Some typical values of the gap are 0 eV for ThB and 0 eV for YRh₃B.